Ni3Sn2S2 is a metal, with no forbidden gap. BaZr0.5Sn0.5O3's forbidden gap is 4.2 eV. Take the forbidden gap of Ge0.946Sn0.054 to be 0.61 eV. SrSn4 is a metallic conductor, and has no forbidden gap.